The valence and conduction bands of CdSc2S4 are separated by around 2.3 eV.

Ag2SO4 is characterized by a forbidden gap of about 3.86 eV.

The forbidden gap of KInSn2S6 (2.17 eV) is narrower than that of Na2ZnGe2S6 (3.25 eV).